[measured] Y2Fe17N3.1 (R-3m, 10 K): saturation moment per atom = 1.747 μB
[measured] EuS (Fm-3m, powder, 0 K): saturation moment per atom = 3.4 μB
[measured] NdCo4Al (P6/mmm, 4 K): saturation moment per atom = 1.067 μB
[measured] GdNi2.85Co0.15 (R-3m, 2 K): saturation moment per atom = 1.643 μB
[measured] Ba3Nb2CoO9 (P-3m1, powder, 0.5 K): saturation moment per atom = 0.1 μB
[measured] CuCoPt6 (Pm-3m, 5 K): saturation moment per atom = 0.35 μB
[measured] Fe1.14V1.86O4 (I41/amd): saturation moment per atom = 0.4571 μB
[measured] YNi0.5Co3.5Si (P6/mmm, 5 K): saturation moment per atom = 0.3317 μB
[measured] YCo3CuB (P6/mmm, 4.2 K): saturation moment per atom = 0.16 μB
[measured] Gd2.96Fe4.68O11.5 (Ia-3d, 5 K): saturation moment per atom = 0.8052 μB
[measured] UCo0.98Ru0.02Al (P-62m): saturation moment per atom = 0.12 μB
[measured] CoS2 (Pa-3, 4.2 K): saturation moment per atom = 0.2933 μB
[measured] EuCuBi (P63/mmc, hexagonal ZrBeSi-type, along c, 2 K): saturation moment per atom = 2.43 μB
[measured] GdCo5 (P6/mmm, CaCu5 type hexagonal, 4 K): saturation moment per atom = 0.29 μB
[measured] RbEu(FeAs)4 (P4/mmm, polycrystal, 2 K): saturation moment per atom = 0.65 μB
[measured] Fe2P (P-62m, hexagonal Fe2P type): saturation moment per atom = 0.9567 μB
[measured] CeCoPO (P4/nmm, powder): saturation moment per atom = 0.1 μB
[measured] GaV4S8 (R3m, rhombohedral distorted lacunar spinel, 1.8 K): saturation moment per atom = 0.06692 μB
[measured] Ni0.5Pt0.5 (Fm-3m): saturation moment per atom = 0.22 μB
[measured] NiCr2O4 (Fddd): saturation moment per atom = 0.04286 μB
[measured] Au4Mn (I4/m, tetragonal Ni4Mo-type, 4 K): saturation moment per atom = 0.82 μB
[measured] DyCo3B2 (P6/mmm, 5 K): saturation moment per atom = 1.267 μB
[measured] CrSb2 (I4/mcm): saturation moment per atom = 0.4 μB
[measured] BiCu3Cr4O12 (C2/m, powder, A-site ordered quadruple perovskite, low-temperature charge-disproportionated phase): saturation moment per atom = 0.2825 μB